Experimental results

Experiments find that RbBr (Fm-3m, 298.15 K) has a standard entropy of 110 J/(mol K).
Experiment gives Ag3AuSe2 (I4132, powder, 298.15 K) a standard entropy of 291 J/(mol K).
Experiment gives Yb2O3 (Ia-3, 298 K) a standard entropy of 133 J/(mol K).
Experiment gives FeBr2 (P-3m1, 298.15 K) a standard entropy of 141 J/(mol K).
Experiments find that NiS (R3m, 298.15 K) has a standard entropy of 53 J/(mol K).
Experiments find that Cu2O (Pn-3m, 298.15 K) has a standard entropy of 92 J/(mol K).
Experiment gives BeAl2O4 (Pnma, chrysoberyl, 298.15 K) a standard entropy of 66 J/(mol K).
Experiments find that LiCl (Fm-3m, 298.15 K) has a standard entropy of 59 J/(mol K).
Experiment gives BiS0.2Se0.8I (Pnma, 298 K) a standard entropy of 155 J/(mol K).
Experiments find that Ga0.5As0.5 (F-43m, 298 K) has a standard entropy of 32 J/(mol K).